| Material | Band gap (eV) |
|---|---|
| Co2Ge3Te3 | 0.77 |
| Cs2HgGe3S8 | 3.27 |